Ag2ZnGeS4
Bandgap: 2.5 eV

Ag2CdSiS4
Bandgap: 2.56 eV

Ag2PbSiS4
Bandgap: 1.87 eV

Ag2GeTe3
Bandgap: 0.25 eV

AgBiO3
Bandgap: 0.87 eV

CrAg(PS3)2
Bandgap: 1.32 eV